composition & method & band gap [eV] \\
\hline
Nb2O5 (Pbam, film, orthorhombic, UV-vis-NIR absorption spectroscopy) & experiment & 3.4 \\